KLaTiO4 has a gap of 4.09 eV.

What is the gap of PbTa4O11? It is 3.8 eV.

The gap of Sm2O3 is around 5.0 eV.

With a gap of 2.0 eV, CuNbO3 (monoclinic) is a semiconductor.